For HfS1.6Se0.4, the forbidden gap is around 1.73 eV.

IrSe2 possesses a forbidden gap of approximately 1.0 eV.

For TlSbSe2, $E_g$ = 0.82 eV.

The forbidden gap of Bi2Se3 (0.27 eV) is narrower than that of SrSe (3.81 eV).

Another example is Al2Se3, with a forbidden gap of about 3.1 eV.